The conduction band of Li0.2Zn0.8Ge1.2Ga0.8N3 lies 3.16 eV above its valence band.

Going from Sr(ZnN)2 to Y2Ta2O5N2, the forbidden gap rises from 1.6 eV to 2.2 eV.

For Li0.02Mg0.99Zr0.99N2, the forbidden gap is about 2.0 eV.

Consider magnesium nitride (Mg3N2), which has a forbidden gap of about 2.8 eV.

The forbidden gap in Mn0.47Zn0.53SiN2 amounts to approximately 3.8 eV.